Bi₂O₂(OH)(NO₃) has a band gap of 3.24 eV. It takes about 3.2 eV to lift an electron across the band gap of ScV0.6P0.4O4.